Forbidden gap
- Re2Sc: 0 eV
- GdScS3: 2.1 eV